- Cs2GeCl6 (Fm-3m): unit cell (measured) a = 10.21 Å